Laboratory data

According to lab measurements, CdTe (F-43m, 298 K) has a standard entropy of 95 J/(mol K).

In the laboratory, BiTe (P-3m1, powder, 298 K) shows a standard entropy of 106.7 J/(mol K).

In the laboratory, ZnO (P63mc, 298.15 K) shows a standard entropy of 43.7 J/(mol K).

According to lab measurements, Ho2O3 (Ia-3, 298.15 K) has a standard entropy of 156.4 J/(mol K).

According to lab measurements, KOH (P21/m, powder, 298.15 K) has a standard entropy of 81.24 J/(mol K).

According to lab measurements, Bi8Te9 (R-3m, powder, 298 K) has a standard entropy of 896.9 J/(mol K).

In the laboratory, Sb2S3 (Pnma, 298.15 K) shows a standard entropy of 182 J/(mol K).

In the laboratory, FeCO3 (R-3c, 298.15 K) shows a standard entropy of 92.9 J/(mol K).

In the laboratory, Y (P63/mmc, 298.15 K) shows a standard entropy of 44.4 J/(mol K).

According to lab measurements, NaYF4 (P-6, 298.15 K) has a standard entropy of 142.7 J/(mol K).

According to lab measurements, CrF3 (R-3c, 298.15 K) has a standard entropy of 93.88 J/(mol K).

In the laboratory, TiNiO3 (R-3, polycrystal, 298.15 K) shows a standard entropy of 90.9 J/(mol K).